Laboratory data

formula & method & Vickers hardness [GPa] \\
\hline
Sc (P63/mmc) & experiment & 0.69 \\
CrSi2 (P6422, (1-100) face) & experiment & 11 \\
B (Pnnm) & experiment & 50 \\
PbSe (Fm-3m, load 0.98 N) & experiment & 0.67 \\
YSe (Fm-3m, polycrystal) & experiment & 2.2 \\